Laboratory data

When LuMnO3 (P63cm, in a 120° pattern within the triangular layers, at 2 K, by neutron diffraction, on a single crystal) is measured, the magnetic order is antiferromagnetic.
When Ce3Al (P21/m, collinear, with moments alternating along the Ce–Al chains, by neutron scattering, at low temperature) is measured, the magnetic order is antiferromagnetic.